GeSnS3 is a semiconductor whose band gap is 2.23 eV. The conduction band of SnBi2S4 lies 0.54 eV above its valence band. For Cu2BaSnSe2S2, E_g = 1.63 eV. The conduction band of CsSnCl3 lies 2.8 eV above its valence band. The band gap in TaIrSn amounts to about 2.4 eV. SnTe(PbSe)4 exhibits a band gap of approximately 0.14 eV. For LaSn3, the band gap is zero. SnS1.6Se0.4 is known to have a band gap of 1.9 eV. Cs2SnCl5.77Br0.23 is a wide-gap material with a band gap of about 4.63 eV. How wide is the band gap in Sr2SnSe3F2? It's 2.24 eV.